BiCuSO (E_g = 1.07 eV) is a semiconductor. The band gap is 2.46 eV in Fe1.4Ga0.6O3, against 0.8 eV in BiCuSeO. Take the band gap of BiFeWO₆ to be 2.35 eV. Another example is Pb₂Se₂O₇, with a band gap of approximately 3.49 eV. The conduction band of iron(III) niobate lies approximately 2.05 eV above its valence band. Lu0.5Er0.5VO4 has a band gap of 3.68 eV. For Ba₂ZnCu₂(SeO)₂, E_g = 2.22 eV. The accepted value for the band gap of urania is approximately 2.1 eV. Another example is Bi₅O₇I, with a band gap of 2.59 eV.